Reported measurements

[measured] CdSe0.8Te0.2 (P63mc, film, optical absorption): band gap = 1.56 eV
[measured] YO0.7H1.6 (Fm-3m, film, anion-disordered fcc fluorite-type, optical transmittance): band gap = 2.5 eV
[measured] LaTmS3 (Pnma, diffuse reflectance): band gap = 1.6 eV
[measured] Ga5AsP4 (F-43m, 300 K): band gap = 2.2 eV